Measured properties

composition & method & value [T] \\
\hline
BaRuO3 (P63/mmc, 6-layer polytype, powder, 4.2 K): Magnitude of the 57Fe magnetic hyperfine field (approximate; high-spin Fe3+) at 4.2 K in 6H BaRuO3 with 35% of the Ru replaced by Fe & experiment & 49 \\